Iridium(III) iodide (IrI₃) is known to have a band gap of 1.49 eV. For CeIr₃B₂, the band gap is zero.